Values from experiment

- TaAgSe2O7 (Cmcm, 295 K): unit cell (lab-measured) c = 7.272 Å
- K3W2Cl9 (P63/m): unit cell (lab-measured) a = 7.171 Å, c = 16.258 Å, 25.86 Å³ per atom
- AlFeO3 (Pna21, 298 K): unit cell (lab-measured) a = 4.984 Å, b = 8.554 Å, c = 9.241 Å, 9.85 Å³ per atom
- C25H17AgN2O7 (P-1, 171 K): unit cell (lab-measured) 10.19 Å³ per atom
- La3Sn (Pm-3m): unit cell (lab-measured) a = 5.125 Å, 33.65 Å³ per atom
- Au2Pb (Fd-3m, powder, cubic Laves phase, 300 K): unit cell (lab-measured) a = 7.911 Å
- C10H12N4O5S (P1, 293 K): unit cell (lab-measured) 9.57 Å³ per atom
- K3NbO8 (I-42m, powder): unit cell (lab-measured) a = 6.803 Å
- Gd0.4Sm0.6Mn2Ge2 (I4/mmm, 295 K): unit cell (lab-measured) a = 4.051 Å, c = 10.888 Å
- Al0.922Ge0.104Ni0.974 (Pm-3m): unit cell (lab-measured) a = 2.887 Å
- NaErSe2 (R-3m, powder, 300 K): unit cell (lab-measured) a = 4.088 Å
- K5Bi4 (C2/m, 293 K): unit cell (lab-measured) a = 12.517 Å, b = 5.541 Å, c = 11.625 Å
- IrTe2 (P-3m1, trigonal 1T (CdI2-type), 300 K): unit cell (lab-measured) a = 3.932 Å, c = 5.397 Å
- Rb2C2 (Pnma, powder): unit cell (lab-measured) a = 9.048 Å, b = 4.837 Å, c = 9.932 Å
- KSmP4O12 (C2/c): unit cell (lab-measured) 13.39 Å³ per atom
- BaNi2As2 (I4/mmm, 295 K): unit cell (lab-measured) a = 4.141 Å, c = 11.642 Å
- LaFeO3 (Pnma, powder, orthorhombic perovskite, Pbnm setting, 300 K): unit cell (lab-measured) a = 5.555 Å, b = 5.56 Å, c = 7.851 Å
- GdN (Fm-3m): unit cell (lab-measured) a = 4.999 Å, 15.62 Å³ per atom
- ScIrGa (P63/mcm): unit cell (lab-measured) a = 9.136 Å
- Bi3ClO4 (C2/c, 293 K): unit cell (lab-measured) 18.66 Å³ per atom
- C4NF2 (P212121, 100 K): unit cell (lab-measured) a = 5.655 Å, b = 10.644 Å, c = 12.35 Å, 13.27 Å³ per atom
- Zn2AsH9C6SO9 (P21/c, 293 K): unit cell (lab-measured) 10.49 Å³ per atom
- HoCr2Si2 (I4/mmm): unit cell (lab-measured) a = 3.893 Å, c = 10.605 Å, 16.07 Å³ per atom
- YbAl3Pd2 (P6/mmm, 90 K): unit cell (lab-measured) a = 9.28 Å, c = 4.222 Å, 17.49 Å³ per atom